Reported measurements

Q: What bulk modulus has been measured for Mg0.6Fe0.4O (Fm-3m, NaCl-type cubic, 300 K)?
A: 157 GPa.

Q: What bulk modulus has been measured for C (Fd-3m, doped, diamond)?
A: 443 GPa.

Task: give the experimental result for MoP2 (Cmc21).
Answer: bulk modulus 238 GPa

Task: give the experimental result for NbN (Fm-3m).
Answer: bulk modulus 348 GPa